The band gap of CeCoSi is 0 eV, as it is metallic.

KCeSiS₄ has a 2.68 eV band gap.